For Rb2CdP2Se6, E_g = 2.58 eV.

How wide is the band gap in RbWTaO6? It's 3.8 eV.

RbH3(SeO3)2 is characterized by a band gap of 4.84 eV.

RbTiPO5 (E_g = 3.35 eV) is a wide-gap material.

How wide is the band gap in Rb6(PS5)(P2S10)? It's about 2.3 eV.

It takes about 1.33 eV to lift an electron across the band gap of Rb2PtI6.